The band gap is 3.5 eV for CsAl0.33W1.67O6, 0 eV for BaCo₂Al₉, 4.2 eV for cadmium aluminum sulfide (CdAl₂S₄), 0 eV for Zr₂Al, 0 eV for americium (Am) and 14.2 eV for argon.